Values from experiment

compound	transition pressure (measured) [GPa]
Ag2Te (P21/c, to a monoclinic phase with the same space group, at room temperature, by x-ray diffraction, on a powder)	2.4